Take the band gap of NaInS1.5Se0.5 to be 2.89 eV. SmInO₃ is characterized by a band gap of 4.12 eV. The band gap of Ga0.938In0.062As0.059Sb0.941 is 0.64 eV. InSe possesses a band gap of about 1.25 eV.